Some typical values of the band gap are 10.6 eV for beryllia (BeO) and 3.28 eV for Gd2MoO6.